Values from experiment

By experiment, one obtains for Bi2S3 (Pnma, 298.15 K) a heat capacity of 122.2 J/(mol K).